Table 9. Forbidden gap of some solids
Material	$E_g$ (eV)
K4Nb6O17	3.3
LaAlO3	5.6
Li2CO3	7.5
EuO	1.12
MgBi2O6	1.8
Bi2O2(BO2(OH))	2.85